What is the band gap of Ag3AuTe2? It is around 0.58 eV.

With a band gap of around 1.1 eV, AgTlS2 is a semiconductor.

Ag8GeTe6 has a band gap of 0.43 eV.

How wide is the band gap in silver aluminum sulfide? It's 3.13 eV.

For KAgCdS2, the band gap is 1.92 eV.

Cu0.8Ag0.2In5S8 exhibits a band gap of 1.34 eV.

Take the band gap of Ag2BaSnS4 to be approximately 1.88 eV.

AgRhO2 is a semiconductor whose band gap is 1.7 eV.

AgAsS2 is known to have a band gap of approximately 2.08 eV.

AgTh2 is metallic, so its band gap is 0 eV.